Table 9. Band gap of some solids
Material	Eg (eV)
NbAs	0
NaAsS2	2.23